The accepted value for the band gap of Cu2.95SbSe4 is 0.29 eV. BiCuSeO has a 0.8 eV band gap. The band gap of LaCu6 is 0 eV, as it is metallic. CZGeSe (Cu2ZnGeSe4) is a semiconductor whose band gap is around 1.63 eV. SnCu5 is a metal, with no band gap. Sr0.95Ti0.95Cu0.05O3 has a band gap of approximately 3.27 eV.